Sr2GeGa2S6O has a wider bandgap (3.15 eV) than La3GaS5O (2.3 eV).